Table 4. Band gap of some solids
Material	Eg (eV)
Cs2TiBr6	1.8
CuTe2Br	1.2
Cs1.96K0.04AgBiBr6	1.75
Bi4BrI3O4	1.78
BiOBr	2.75
LaBr3	5.3
K2PdBr4	1.82
InSb2Se4Br	1.35
Bi2BrIO2	1.86
BiI0.3Br0.7	0.2